The accepted value for the band gap of NaEr(MoO₄)₂ is 3.69 eV. For Mo0.5Ru0.5, the band gap is zero. LiMo₆S₈ is a metallic conductor, and has no band gap. The band gap in Fe₂Mo₃O₈ amounts to about 1.0 eV. For MoIr, the band gap is zero. What is the band gap of Mo₅Ge₃? It has none, as it is a metal.